What is the bandgap of LuAl3? It has none, as it is a metal. LuGa3 has a bandgap of 0 eV. It is a metal. LuRh2 has a bandgap of 0 eV. It is a metal. Lu2SO2 is a wide-gap material whose bandgap is about 4.48 eV.